{"formula": "HfCo2 (Fd-3m): Critical Co fraction x in Hf(Fe1-xCox)2 at which the spontaneous moment collapses and ferromagnetism vanishes; the Co-richer side is paramagnetic, so about 35% of the Co in HfCo2 must be replaced by Fe before a spontaneous moment appears", "source": "experimental", "value [Co fraction x of the Fe/Co sites]": 0.65}